BaFe4As12 is metallic, so its energy gap is 0 eV.

What is the energy gap of iron germanide (FeGe)? It has none, as it is a metal.

With an energy gap of about 0.32 eV, iron tetraphosphide is a narrow-gap material.

For iron diarsenide, E_g = 0.2 eV.

Iron diselenide exhibits an energy gap of 0.9 eV.

LuFe2O4 is known to have an energy gap of 0.5 eV.

Iron monostannide (FeSn) is metallic, so its energy gap is 0 eV.

The energy gap in Ba2SnSe3F2 amounts to approximately 2.49 eV.

Going from PbVO2(SeO3)F to calcium difluoride (CaF2), the energy gap rises from 2.69 eV to 12.0 eV.